What is the band gap of LiIn₂CuSe₄? It is 1.5 eV. Ti₂InC has a band gap of 0 eV. It is a metal.